Reported measurements

formula	unit cell (lab-measured)
Ba4Hf1.056Zr2.944S12 (Pnma)	a = 7.055 Å, b = 9.955 Å, c = 7.019 Å
C20H12N4S4 (C2/c, 293 K)	a = 11.796 Å, b = 8.562 Å, c = 18.814 Å
Ba2SiO4 (Pnma, powder)	a = 7.507 Å, b = 5.811 Å, c = 10.22 Å
K4Ge23 (Pm-3n)	a = 10.71 Å, 22.75 Å³ per atom
YPtIn (P-62m)	a = 7.583 Å
C6H6NCl (P21/c, 200 K)	10.88 Å³ per atom
CeAgSb2 (P4/nmm)	a = 4.364 Å, c = 10.722 Å, 25.53 Å³ per atom
SmCu0.46In1.54 (P63/mmc)	a = 4.753 Å, c = 7.448 Å